Measured properties

composition	Néel temperature (lab-measured) [K]
Co3V2O8 (Cmce, with a further, ferromagnetic transition at about 6 K, by heat capacity, on a polycrystal)	11
Cu2Ge2Tb (I4/mmm, by magnetic susceptibility, on a single crystal)	12
VOCl (Pmmn, roughly, by magnetic susceptibility and specific heat, on a single crystal)	79
EuAl2Ge2 (P-3m1, by magnetic susceptibility and heat capacity, on a single crystal)	28
Mn (I-43m)	95
Ca4IrO6 (R-3c, from the heat capacity's peak, on a single crystal)	12
Cr2Al (I4/mmm, by magnetometry and calorimetry, on single crystals)	634
Dy (P63/mmc, by ultrasound, on a single crystal)	178
CuCrP2S6 (P21/c, of the Cr moments, for Cr)	32
La2NaRuO6 (P21/c, roughly, by neutron diffraction, on a powder)	16
EuRhSi3 (I4mm, roughly, of the Eu moments, the upper of two close magnetic transitions, from the magnetic susceptibility, on a single crystal, for Eu)	48
NdPtSi (I41md)	3.8
DyBi (Fm-3m, from the magnetic susceptibility, on a single crystal)	11
Dy4Ga12Pd (Im-3m, by magnetic measurements, on a single crystal)	10